The accepted value for the band gap of Hg3AsSe4Br is 2.1 eV. How wide is the band gap in LaOBr? It's 5.35 eV.